Table 7. Band-gap energy of some solids
Material	E_g (eV)
Ba3In2Cu2Se2O5	1.32
InTl	0